Experimental results

- GeO2 (P3121): melting point (lab-measured) 1389 K
- Li8CeO6 (R-3): melting point (lab-measured) 1385 K
- La3Ga5.5Ta0.5O14 (P321): melting point (lab-measured) 1743 K
- AuGa2 (Fm-3m): melting point (lab-measured) 764 K